| Compound | E_g (eV) |
|---|---|
| Cs5Cu3Cl6I2 | 3.74 |
| Hg4BiSe2Cl5 | 2.53 |
| Cd2P3Cl | 1.87 |
| bismuth thiochloride (BiSCl) | 1.89 |
| Cs2BiAgCl6 | 2.77 |
| lanthanum(III) chloride (LaCl3) | 7.0 |
| CsPbBrCl2 | 2.88 |
| NbS2Cl2 | 1.89 |
| bismuth tellurochloride (BiTeCl) | 0.7 |
| SrBiClO2 | 3.5 |